LiBaF3 possesses a band gap of about 9.8 eV. $E_g$(Li0.031Ni0.969O) = 3.84 eV. LiSi2N3 is an insulator with a band gap of 6.4 eV. Li4GeS4 is a wide-gap material with a band gap of 4.13 eV. How wide is the band gap in LiAg3(RuO3)2? It's 0.1 eV. Li2MnSn3S8 is known to have a band gap of 1.28 eV.